The bandgap is 0 eV for Nb0.875Ti0.125, 2.95 eV for Pb3Nb4O13, 0 eV for Nb5Se4 and 0 eV for Nb3Ir.